Values from experiment

When Zr2Co0.688Ni0.312 (I4/mcm, in the basal plane, 303 to 573 K) is measured, the linear thermal expansion coefficient is 14.9 10⁻⁶/K.
When Cu (Fm-3m, film, 293 to 473 K) is measured, the linear thermal expansion coefficient is 17.2 10⁻⁶/K.